Laboratory data

NdMnSi (Pmmn, powder, for Mn, 2 K) by measurement -> ordered moment 2.97 μB
Nd2CuO4 (I4/mmm, roughly, at 0.4 K, by neutron scattering, on a single crystal, for Nd) by measurement -> ordered moment 1.3 μB
EuCu2Sb2 (P4/nmm, give or take 0.15, at 0.4 K, by neutron diffraction, on a powder, for Eu) by measurement -> ordered moment 7.08 μB
SmMn7O12 (C2/m, powder, monoclinic quadruple perovskite I2/m, for Mn, 1.5 K) by measurement -> ordered moment 3.27 μB
BaFe2O4 (Cmc21, powder, gamma, stuffed tridymite, orthorhombic Cmc2_1, for Fe, 300 K) by measurement -> ordered moment 3.74 μB
CuBr2 (C2/m, at 1.8 K, by neutron diffraction, on a powder, for Cu) by measurement -> ordered moment 0.39 μB
Ba2CeIrO6 (Fm-3m, powder, for Ir, 4 K) by measurement -> ordered moment 0.3 μB
Fe3N (P6322, powder, for Fe) by measurement -> ordered moment 2 μB
MnSnPd2 (Fm-3m, for Mn) by measurement -> ordered moment 4.23 μB
YMn6Sn4Ge2 (P6/mmm, hexagonal, Ge on 2c, for Mn, 1.5 K) by measurement -> ordered moment 2.19 μB
Sr2CoSi2O7 (P-421m, for Co, 2.3 K) by measurement -> ordered moment 2.86 μB
CaCu3Ge4O12 (Im-3, polycrystal, for Cu, 5 K) by measurement -> ordered moment 1.1 μB